| Crystal | Band gap (eV) |
|---|---|
| Li2ZnSnSe4 | 2.0 |
| BiLi | 0 |
| LiLa3SnS7 | 2.4 |
| lithium indate (LiInO2) | 4.0 |
| LiAg3(RuO3)2 | 0.1 |
| lithium magnesium nitride (LiMgN) | 3.3 |